Experimental results

As measured, C26H23O2 (P-1, 100 K) is found to have a unit cell of 9.51 Å³ per atom. As measured, TiNi (P21/m) is found to have a unit cell of 13.73 Å³ per atom. Ba0.7Sr0.3TiO3 (P4mm) was studied experimentally, and its unit cell equals a = 3.963 Å, c = 3.973 Å. Ho2Mo2C3 (C2/m) was studied experimentally, and its unit cell equals 14.50 Å³ per atom.